| Crystal | Forbidden gap (eV) |
|---|---|
| lead oxymolybdate | 4.25 |
| thulia (Tm2O3) | 5.4 |
| K0.8Ti1.73Li0.27O4 | 3.79 |
| Ca3SiO | 0.87 |